{"formula": "C2S3N2 (Pnma)", "source": "measured", "unit cell": "a = 10.06 Å, b = 12.71 Å, c = 4.24 Å, 19.4 Å³ per atom"}
{"formula": "TmN (Fm-3m, powder)", "source": "measured", "unit cell": "a = 4.8 Å"}
{"formula": "Sn0.872In0.064Pd3.064 (Pm-3m)", "source": "measured", "unit cell": "a = 3.98 Å"}
{"formula": "Ca(GaO2)2 (Pnma, powder)", "source": "measured", "unit cell": "a = 9.12 Å, b = 2.99 Å, c = 10.56 Å"}
{"formula": "NaOsF6 (R-3, powder)", "source": "measured", "unit cell": "a = 5.37 Å, c = 14.7 Å"}
{"formula": "C9H9NS3 (P-1, 173 K)", "source": "measured", "unit cell": "11.3 Å³ per atom"}
{"formula": "RbSm2CuSe4 (Cmcm)", "source": "measured", "unit cell": "a = 4.18 Å, b = 14.31 Å, c = 14.44 Å, 27.0 Å³ per atom"}
{"formula": "C10H14CoN8O2 (P-1, 150 K)", "source": "measured", "unit cell": "10.5 Å³ per atom"}